Experimental results

In the laboratory, UO2 (Fm-3m, on annealed sintered disks) shows a positron lifetime of 169 ps.